The energy gap of Tl2TeBr6 is about 2.06 eV. In0.75Tl0.25 has an energy gap of 0 eV. It is a metal.